SnCl2
Band gap: 3.9 eV

Ge0.946Sn0.054
Band gap: 0.61 eV

Sn1.03Te
Band gap: 0.21 eV

In4SnSe4
Band gap: 1.6 eV